Table 6. Forbidden gap of some solids
Material	E_g (eV)
SmZnAsO	1.9
ZFO	1.9
Ba3Zn6(TeO6)(Si2O7)2	4.4
dizinc titanate (Zn2TiO4)	3.44
Ba2ZnCu2(SeO)2	2.22
K2ZnTe2	3.0
Li0.9Zn0.1Ge1.9Ga0.1N3	3.72
Zn0.33Cd0.67Se	1.99
MgZn5	0
LaMgZn2	0